| Material | Band gap (eV) |
|---|---|
| europium monoselenide | 1.8 |
| LiH₃(SeO₃)₂ | 4.9 |
| thallium arsenic selenide (Tl₃AsSe₃) | 1.3 |
| GaNb₄Se₈ | 0.12 |